Experimental results

Pr16Au3Al10 (P-62m, hexagonal La16Al13 type, Au/Al mixing) | experimental | unit cell a = 8.941 Å, c = 10.949 Å
Pr2Sn2O7 (Fd-3m, powder) | experimental | unit cell a = 10.6 Å
Ni18Bi3AsS16 (I4/mmm) | experimental | unit cell a = 10.271 Å, c = 10.807 Å, 15.00 Å³ per atom
Na2Ca(CO3)2 (Pca21, orthorhombic P21ca, c, setting) | experimental | unit cell c = 12.246 Å
DyMn4Cr2Ge6 (P6/mmm) | experimental | unit cell a = 5.195 Å, c = 8.194 Å
YNi2B2C (I4/mmm) | experimental | unit cell a = 3.533 Å
Dy(CrGe)6 (P6/mmm, polycrystal) | experimental | unit cell a = 5.164 Å, c = 8.277 Å
KCaH6N3 (P21/c) | experimental | unit cell 11.40 Å³ per atom
ZrInPd2 (Fm-3m, polycrystal, 295 K) | experimental | unit cell a = 6.569 Å
Al2O3 (R-3c) | experimental | unit cell a = 4.755 Å, c = 12.991 Å, 8.48 Å³ per atom
UH6C5O6 (P21/c, 298 K) | experimental | unit cell 11.03 Å³ per atom
NaCaAsO4 (Pnma, 173 K) | experimental | unit cell a = 11.486 Å, b = 6.662 Å, c = 5.241 Å, 14.32 Å³ per atom